The accepted value for the gap of Bi2MoO6 is 2.7 eV. The accepted value for the gap of MoO3 is around 3.0 eV. Consider MnCd4Te5, which has a gap of approximately 1.72 eV. Eu2MnGe2S6O has a gap of about 2.34 eV. Mn5Si3 is a metal (Eg = 0 eV). Take the gap of LuMnO3 to be 1.1 eV. Consider Cd0.95Mn0.05Te, which has a gap of 1.66 eV. Another example is Mn4Si7, with a gap of 0.6 eV. How wide is the gap in Zn0.12Mn0.88Ga2Se4? It's 2.65 eV. For Yb(MnSb)2, Eg = 0.4 eV.